| Material | $E_g$ (eV) |
|---|---|
| Fe₂P | 0 |
| CuGe₂P₃ | 0.9 |